Laboratory data

Experiment gives Sn0.40Ge0.60Se (Pnma, nanostructure, diffuse reflectance) a band gap of 1.05 eV.
Experiments find that GaAs0.71Sb0.29 (F-43m, nanostructure, zinc blende, micro-photoluminescence, 4 K) has a band gap of 1.07 eV.